Some typical values of the forbidden gap are 2.1 eV for Tl4GeS4, 2.2 eV for Cu6PS5Br, 0.89 eV for BiCuOS0.5Se0.5 and 2.1 eV for ZnSc2S4.